Band gap
- Gd3WO6Cl3: 3.65 eV
- Cs2SnCl2.68Br3.32: 3.55 eV